Ag2Nb4O11's band gap is 3.1 eV. Silver thiophosphate exhibits a band gap of approximately 2.43 eV. Take the band gap of Cu0.88Ag0.1InTe2 to be 0.96 eV. The accepted value for the band gap of Cu0.8Ag0.2In5S8 is approximately 1.34 eV. Another example is Ag3SI (β), with a band gap of around 1.11 eV. Ag2BaSnSe4 is characterized by a band gap of approximately 1.42 eV. The band gap of Ag5Zn8 is 0 eV, as it is metallic. For Ag2PbSiS4, the band gap is 1.87 eV. AgLu(MoO4)2 is a wide-gap material. Its band gap is 3.08 eV. Take the band gap of Ag6HgSiSe6 to be around 1.0 eV.